Laboratory data

In the laboratory, Co2TiGa (Fm-3m) shows a Curie temperature of 128 K.

According to lab measurements, BaCrO3 (P63/mmc) has a Curie temperature of 192 K.

In the laboratory, EuOs4Sb12 (Im-3, by magnetisation measurements, on a single crystal) shows a Curie temperature of 9 K.

In the laboratory, YCo9Si4 (I4/mcm, roughly, by magnetisation measurements, on a polycrystal) shows a Curie temperature of 25 K.

According to lab measurements, GdMnSi (P4/nmm, from magnetisation against temperature, on a polycrystal) has a Curie temperature of 316 K.

In the laboratory, Mn3SnC (Pm-3m, roughly, where antiferromagnetic order sets in too, by magnetisation, on a polycrystal) shows a Curie temperature of 279 K.

According to lab measurements, HoCrO4 (I41/amd, by magnetic susceptibility, on a polycrystal) has a Curie temperature of 18 K.

In the laboratory, ErInPd (P-62m, by magnetisation measurements) shows a Curie temperature of 12 K.